Table 1. Band-gap energy of some solids
Material	$E_g$ (eV)
AgH₃C₄IN	2.92
C₁₆H₂₄Cl₄CuN₂	2.53
C₅H₆ClN₃O₂	2.87
K₂HC₃N₃O₃	4.94
Ba1.724H2.447Cl	3.1
rubidium hydride (RbH)	4.91